The band-gap energy is 2.26 eV for Pb3.0SBr1.2I2.8, 2.37 eV for PbGa2GeS6, 1.5 eV for Pb9Sb8S21 and 1.48 eV for Pb3Se2Br2.